BeAu is a metal ($E_g$ = 0 eV). YGeAu is a metallic conductor, and has no forbidden gap. AuGa2 is a metallic conductor, and has no forbidden gap. Au is a metallic conductor, and has no forbidden gap. The forbidden gap of Ta3Au is 0 eV, as it is metallic. Consider Mg3As2, which has a forbidden gap of 2.6 eV. Li0.2Na0.8AsSe2 is a semiconductor whose forbidden gap is around 1.57 eV. The forbidden gap in IrSi3As3 amounts to 1.2 eV. As2S3 is known to have a forbidden gap of about 2.5 eV. What is the forbidden gap of NbAs? It has none, as it is a metal.